formula, source, value [K]
"Ca3MnCoO6 (R-3c, polycrystal): Antiferromagnetic ordering (Neel) temperature with 25% of the Mn replaced by Co (Ca3Co1.25Mn0.75O6), up from 13 K in stoichiometric Ca3CoMnO6", measured, 18
"Al(FeB)2 (Cmmm): Ferromagnetic ordering (Curie) temperature of Fe2AlB2 with Al-on-Fe antisites: the Al-rich end of a crystal whose Fe:Al ratio runs from 1.94 to 2.06 (stoichiometric is 2; about 0.5-1% of Fe sites). It falls monotonically as Fe:Al falls, from 315 K at the Fe-rich end to this value", measured, 280
"B (R-3m, powder): Highest superconducting transition temperature of alpha-rhombohedral boron heavily doped with Li, which makes it metallic; Tc spans 3.2 to 7 K for nominal LixB12 with x = 1.0 to 2.5", measured, 7
"SiRu (Pm-3m): Temperature of the transition in RuSi between the FeSi-type form (P2_13, stable below it) and the CsCl-type form (Pm-3m, stable above it); it falls strongly with Ru excess", measured, 1578
"Co3(SnS)2 (R-3m, powder): Ferromagnetic Curie temperature with 10% of the S replaced by Se (Co3Sn2S1.8Se0.2); Se lowers it from 171-177 K in the pure compound", measured, 168.4
"NbRu (P4/mmm, polycrystal): Peak temperature of the forward martensitic transition of NbRu, from cubic CsCl type to tetragonal P4/mmm, on cooling at 1 K/min", measured, 1158
"Sc(Al2Fe)4 (I4/mmm, powder): Néel temperature, above which incommensurate antiferromagnetic order vanishes, of Sc1.1Fe3.9Al8, where excess Sc replaces 2.5% of the Fe on the 8f site (Sc-on-Fe antisites); about 220 K in nominally stoichiometric ScFe4Al8", measured, 230
"Ni (Fm-3m): Curie temperature of fcc Ni: ferromagnetic order (parallel spins) below it, paramagnetic above", measured, 627
"Nd2Ir2O7 (Fd-3m, film, 15 nm): Onset temperature of the strain-induced T1 cluster-octupole component of the antiferromagnetic order (no net magnetisation; amplified by Nd ordering), inferred from the sixth harmonic of the planar Hall effect, in a 15 nm film under about 1% compressive biaxial strain (about -1%, tensile positive) in the (111) plane, not the (001) plane", measured, 15
"MnGe (P213, film, (111) face): Helimagnetic ordering temperature of MnGe(111) films 4.5, 9 and 13.5 nm thick: the same for all three thicknesses, and higher than the roughly 170 K of bulk MnGe", measured, 200
"MgO (Fm-3m): Approximate melting temperature under a pressure of 32 GPa (pressure read at room temperature, thermal pressure not added), up from 3010 ± 140 K measured at ambient pressure with the same optics", measured, 5200
"La(MnGe)2 (I4/mmm, polycrystal): Néel temperature of LaMn2Ge2 (approximate): transition on cooling from the paramagnet to an incommensurate antiferromagnetic flat spiral of Mn spins", measured, 430
BaTiO3 (R3m): Ferroelectric Curie temperature (tetragonal to cubic) of BaTiO3 with 5% of Ti replaced by Hf; lowered from 385 K in the undoped ceramic, measured, 380
"Nd (P63/mmc, polycrystal): Néel temperature (antiferromagnetic order) of dhcp Nd with 25 at.% of the Nd replaced by La, down from 19 K in pure Nd", measured, 12.8
"Sn (Fd-3m, powder): Temperature at which white (beta) tin diffraction peaks become distinct on heating grey (alpha) tin alloyed with a nominal 0.5 wt% Cu (0.93 at%; the share dissolved in the lattice was not measured). The beta phase starts to grow at 303 K, and both temperatures are the same as in pure tin, so Cu caused no shift. It is a heating transformation, not the equilibrium temperature", measured, 307
"Ca(CoAs)2 (I4/mmm): Néel temperature (A-type antiferromagnetic order, moments along c) of Sn-flux-grown CaCo1.86As2, in which 7% of the Co sites are vacant; the value itself, not a shift", measured, 48
"AlFe3 (Fm-3m, polycrystal): Curie temperature (ferromagnetic order, with competing antiferromagnetic interactions) of Fe3Al with one Fe in three replaced by Mn (L21 Fe2MnAl), which is paramagnetic at room temperature", measured, 137
"MnO2 (Pnma, powder): Neel temperature of MnO2 in the rutile structure (beta-MnO2), below which it has incommensurate helical (screw) antiferromagnetic order; the value for the rutile phase itself, not a difference from the Pnma phase", measured, 92.7
"GeTe (R3m, polycrystal): Ferroelectric (polar rhombohedral to cubic) transition temperature of GeTe with In on 3.3% of the Ge sites, added as In2Te3 so that one cation vacancy accompanies every two In; lowered from 683 K in undoped GeTe", measured, 553
"U(CuGe)2 (I4/mmm, polycrystal): Ferromagnetic Curie temperature with all the Ge of UCu2Ge2 replaced by Si (UCu2Si2), against 108.55 K with no Si; the change in between is not monotonic, with a maximum at 20% Si", measured, 102.5
"SrFeO3 (Pm-3m): Néel temperature of G-type antiferromagnetic order when all Fe in SrFeO3 is replaced by Mn (cubic SrMnO3), against 134 K for the helical order of SrFeO3", measured, 233
"Ca(FeAs)2 (I4/mmm): Approximate tetragonal-orthorhombic structural transition temperature of CaFe2-xNixAs2 with x = 0.053 (2.65% of Fe replaced by Ni); 172 K when undoped, and no transition at x = 0.060", measured, 80
"MnCo2Si (Fm-3m, polycrystal): Ferromagnetic Curie temperature with 2.5% of the Co replaced by Ir (Co1.95Ir0.05MnSi), against 1008 K undoped", measured, 987
"Ba2MnZn2(AsO)2 (I4/mmm, powder): Approximate temperature below which the Mn spins show two-dimensional short-range magnetic order in neutron diffraction", measured, 40